Measurements on Tl2TeBr6 (P4/mnc, optical) yield an optical gap of 2.06 eV.